What is the forbidden gap of KCuCe₂S₆? It is about 1.8 eV. For CeRu₄As₁₂, $E_g$ = 0.1 eV. For CePt₄Ge₁₂, the forbidden gap is zero. Consider CeYbS₃, which has a forbidden gap of approximately 1.3 eV. The forbidden gap of CeRu₃B₂ is 0 eV, as it is metallic. For Ce₅Rh₄, the forbidden gap is zero. How wide is the forbidden gap in Ce₄Se₃O₄? It's 1.69 eV. CePd₅Al₂ has no forbidden gap: it is a metal. K₂Ce(PO₄)₂'s forbidden gap is 2.46 eV. Ce₂Sn₅ has no forbidden gap: it is a metal.